KBe₂BO₃F₂ is known to have a forbidden gap of 8.43 eV.

PbTa₂V₂O₁₁ is characterized by a forbidden gap of about 2.24 eV.

With a forbidden gap of 9.4 eV, Al₂SiO₅ is an insulator.

Lu₂O₂Bi has a forbidden gap of 0 eV. It is a metal.

How wide is the forbidden gap in C₃H₇NO₂S? It's approximately 4.68 eV.

For Y₂SiO₅, the forbidden gap is approximately 6.69 eV.

LiNb0.94Ta0.06O3 has a 3.87 eV forbidden gap.

K₂Pb₃C₃O₉F₂ possesses a forbidden gap of approximately 4.32 eV.

Lu₃NbO₇ has a 3.8 eV forbidden gap.

The accepted value for the forbidden gap of Pr₄Se₃O₄ is 1.87 eV.